Laboratory data

Experiments find that K2PuCl6 (C2/m, powder) has a unit cell of b = 7.611 Å.

Experiment gives EuB2S4 (P21/c) a unit cell of 18.42 Å³ per atom.

Experiment gives C8H9NO3 (P21, 193 K) a unit cell of 9.57 Å³ per atom.

Experiment gives C8H4BrF2N (P-1, 100 K) a unit cell of 12.34 Å³ per atom.

Experiments find that Co(IO3)2 (P21, powder) has a unit cell of b = 5.078 Å.

Experiment gives Ni2P2O7 (P21/c) a unit cell of 10.68 Å³ per atom.

Experiment gives K2MgFeC6N6 (P21/c, 298 K) a unit cell of 15.98 Å³ per atom.

Experiments find that RbGeSe3 (Pna21, 293 K) has a unit cell of a = 14.87 Å, b = 13.8 Å, c = 12.445 Å, 31.92 Å³ per atom.

Experiments find that Ba8Eu(BN2)6 (Fd-3m, powder) has a unit cell of a = 15.95 Å.

Experiment gives RbAuF6 (R-3, powder) a unit cell of a = 7.638 Å.

Experiments find that SrCuSF (P4/nmm) has a unit cell of a = 3.957 Å, c = 8.66 Å.

Experiment gives RbLuO2 (R-3m) a unit cell of a = 3.4 Å, c = 19.15 Å, 15.98 Å³ per atom.